KTiAsO5 exhibits a band gap of approximately 3.29 eV.

How wide is the band gap in potassium tetratitanate? It's about 3.54 eV.

What is the band gap of MgTi(NiSb)2? It is approximately 0.22 eV.

YTiO3's band gap is around 1.0 eV.